composition, source, refractive index
"Zn0.997Mn0.003O (P63mc, at 589 nm, along c)", experimental, 2